CsZnSb (P63/mmc, 100 K) | lab-measured | unit cell a = 4.56 Å